Another example is K2Mg0.5Zn2.5Se4, with a band gap of about 3.06 eV.

Consider Sr₂ScO₃CuSe, which has a band gap of about 2.95 eV.